For DyMo₆Se₈, the bandgap is zero.

Going from Dy₃GaS₆ to DyVO₄, the bandgap rises from 2.8 eV to 3.72 eV.

Another example is Lu0.5Dy0.5VO4, with a bandgap of approximately 3.64 eV.